Zinc germanate (Zn2GeO4) is known to have a band gap of about 4.68 eV.

Lanthanum oxide bromide (LaOBr) is an insulator. Its band gap is approximately 5.35 eV.

How wide is the band gap in barium calcium tungstate (Ba2CaWO6)? It's approximately 3.6 eV.

Pb2VO2(SeO3)2Cl (E_g = 2.41 eV) is a semiconductor.

CsLi0.2W1.8O6 is a wide-gap material with a band gap of 3.5 eV.

The band gap of C8H22N2O20 is approximately 4.01 eV.

The conduction band of C5H6IN3O2 lies around 2.53 eV above its valence band.

Silver indium oxide has a wider band gap (1.92 eV) than CuBi(WO4)2 (1.8 eV).

Consider zinc metatitanate, which has a band gap of about 3.1 eV.